InPd is metallic, so its band gap is 0 eV.

AsPd5 is metallic, so its band gap is 0 eV.

PdMn is metallic, so its band gap is 0 eV.

What is the band gap of LuPd2Sn? It has none, as it is a metal.

PdPAs has a 0.45 eV band gap.

GePdYb is a metal, with no band gap.